Ti3Sb has a forbidden gap of 0 eV. It is a metal.

Sr0.95Ti0.995Cu0.005O3 is a wide-gap material. Its forbidden gap is 3.3 eV.

Cs2TiAg2S4 is known to have a forbidden gap of around 2.44 eV.

Ti3Au has no forbidden gap: it is a metal.

SrLa2Ti3O10 is characterized by a forbidden gap of 3.14 eV.

Titanium oxybromide is characterized by a forbidden gap of around 1.65 eV.

Ferric titanate has a forbidden gap of 2.2 eV.

Ti3GaO has no forbidden gap: it is a metal.

Titanium(IV) nitride's forbidden gap is approximately 0.93 eV.

TiO2 (rutile) possesses a forbidden gap of approximately 3.0 eV.